Laboratory data

## CaAl2SiO6 (C2/c, 298.15 K)
Lab-measured results
standard entropy: 135.3 J/(mol K)

## BiSI (Pnma, 298 K)
Lab-measured results
standard entropy: 141.1 J/(mol K)

## BaCl2 (Pnma, 298.15 K)
Lab-measured results
standard entropy: 123.7 J/(mol K)

## TiN (Fm-3m, 298 K)
Lab-measured results
standard entropy: 30.3 J/(mol K)

## CsBr (Pm-3m, 298.15 K)
Lab-measured results
standard entropy: 113.1 J/(mol K)

## CoSO4 (Cmcm, powder, 298.15 K)
Lab-measured results
standard entropy: 110.6 J/(mol K)

## CoCl2 (R-3m, 298.15 K)
Lab-measured results
standard entropy: 109.2 J/(mol K)

## ZrO2 (P21/c, 298.15 K)
Lab-measured results
standard entropy: 50.4 J/(mol K)

## FeCl3 (R-3, 298.15 K)
Lab-measured results
standard entropy: 142.3 J/(mol K)

## CsOH (Cmcm, 298.15 K)
Lab-measured results
standard entropy: 104.2 J/(mol K)

## Ce2O3 (P-3m1, 298.15 K)
Lab-measured results
standard entropy: 150.6 J/(mol K)

## MnTe (P63/mmc, 298 K)
Lab-measured results
standard entropy: 93.7 J/(mol K)

## MgTiO3 (R-3, 298.15 K)
Lab-measured results
standard entropy: 74.65 J/(mol K)

## NiF2 (P42/mnm, 298.15 K)
Lab-measured results
standard entropy: 73.59 J/(mol K)

## Mg2TiO4 (Fd-3m, 298 K)
Lab-measured results
standard entropy: 104 J/(mol K)

## RuTe2 (Pa-3, powder, 298.15 K)
Lab-measured results
standard entropy: 94.95 J/(mol K)

## V2O5 (Pmmn, 298.15 K)
Lab-measured results
standard entropy: 131 J/(mol K)

## Ce (Fm-3m, 298.15 K)
Lab-measured results
standard entropy: 72 J/(mol K)

## Sr(NO3)2 (Pa-3, 298.15 K)
Lab-measured results
standard entropy: 194.6 J/(mol K)

## Hg2SO4 (P2/c, 298.15 K)
Lab-measured results
standard entropy: 200.7 J/(mol K)

## CaC2 (I4/mmm, 298.15 K)
Lab-measured results
standard entropy: 69.99 J/(mol K)

## Ti (P63/mmc, 298.15 K)
Lab-measured results
standard entropy: 30.7 J/(mol K)

## Mg2SiO4 (Fd-3m, 298 K)
Lab-measured results
standard entropy: 82.67 J/(mol K)

## TiC (Fm-3m, 298 K)
Lab-measured results
standard entropy: 24.7 J/(mol K)

## Cu6As4S9 (P1, 298 K)
Lab-measured results
standard entropy: 668 J/(mol K)

## CuBr (F-43m, 298.15 K)
Lab-measured results
standard entropy: 96.1 J/(mol K)

## C2H5NO2 (P21/c, 298.15 K)
Lab-measured results
standard entropy: 103.7 J/(mol K)

## Am (P63/mmc, 298.15 K)
Lab-measured results
standard entropy: 55.4 J/(mol K)

## SiO2 (P3121, alpha-quartz, 298.15 K)
Lab-measured results
standard entropy: 41.43 J/(mol K)

## Hf (P63/mmc, 298.15 K)
Lab-measured results
standard entropy: 43.6 J/(mol K)

## Pb3O4 (P42/mbc, 298.15 K)
Lab-measured results
standard entropy: 211.3 J/(mol K)

## Mn2O3 (Pbca, 298.15 K)
Lab-measured results
standard entropy: 113.7 J/(mol K)